NaLa(WO4)2
Band gap: 4.07 eV

Sr3GeOSe4
Band gap: 3.52 eV

B2O3
Band gap: 9.0 eV

UO3
Band gap: 2.3 eV

Ba3In2O5Cu2S0.5Se1.5
Band gap: 1.44 eV

Cs2WO1.3Cl4.7
Band gap: 1.35 eV

TiOCl
Band gap: 1.8 eV

Sm2CuO4
Band gap: 1.2 eV

Sr2FeNbO6
Band gap: 2.06 eV

Lu0.5Er0.5VO4
Band gap: 3.68 eV